RhSi (P213, give or take 0.08, from 10 to 295 K, by optical reflectivity, on a single crystal) | experimental | plasma energy 1.39 eV
TaSe2 (P63/mmc, along c) | experimental | plasma energy 0.746 eV
NbN (Fm-3m, film, 295 K) | experimental | plasma energy 7.17 eV
BaFe2As2 (I4/mmm, in the basal plane) | experimental | plasma energy 1.58 eV
W (Im-3m, 295 K) | experimental | plasma energy 6.2 eV
PdCoO2 (R-3m, along c, at room temperature, from a fit to reflectance spectra, on a single crystal) | experimental | plasma energy 0.285 eV
ZrSiS (P4/nmm, in the basal plane, 295 K) | experimental | plasma energy 3.17 eV